| Compound | Eg (eV) |
|---|---|
| Pb9Sb22S42 | 1.48 |
| Pb3.0SBr2.6I1.5 | 2.33 |
| CsPbBr2.7Cl0.3 | 2.36 |
| Pb7Sb8S19 | 1.4 |
| CsPbBr2.4Cl0.6 | 2.41 |
| PbCl2 | 4.88 |